OsAsS is characterized by a gap of around 1.3 eV.

The gap in InAs0.76P0.24 amounts to approximately 0.61 eV.